Table 7. Bandgap of some solids
Material	E_g (eV)
uranium beryllide (UBe13)	0
UCu2Ge2	0
MnU6	0
V3Pd	0